compound	unit cell (measured)
KMoF6 (P-4c2, powder)	c = 9.97 Å
La(As3Os)4 (Im-3, 295 K)	a = 8.542 Å
CoC6O2N4H4 (P212121, 293 K)	a = 6.082 Å, b = 10.182 Å, c = 12.533 Å, 11.41 Å³ per atom
YbNi2Sn (Fm-3m)	a = 6.355 Å, 16.04 Å³ per atom
CoAs (Pnma, powder)	a = 5.282 Å, b = 3.488 Å, c = 5.865 Å
Nb6.24Co6.76 (R-3m)	a = 4.918 Å, c = 26.25 Å
Ca2AlH8S2ClO12F2 (I4/m)	a = 6.87 Å, c = 13.342 Å, 11.24 Å³ per atom
BaSmCuS3 (Cmcm, powder)	c = 10.37 Å
Na3BP2 (P21/c)	a = 6.995 Å, b = 9.279 Å, c = 9.159 Å
C5H9NO3S (P1, 295 K)	a = 5.09 Å, b = 5.884 Å, c = 6.521 Å
Ir0.84Ru0.06Os0.10 (Fm-3m)	a = 3.832 Å
K2Pd3Se4 (Fddd, powder)	b = 26.196 Å
TlAsS2 (P21/c)	25.86 Å³ per atom
EuAu2Ge2 (I4/mmm)	a = 4.473 Å, c = 10.34 Å
Eu3Ag2Ge2Se8 (I-43d, 300 K)	a = 14.594 Å
Mg3B7ClO13 (F-43c)	a = 12.1 Å, 9.23 Å³ per atom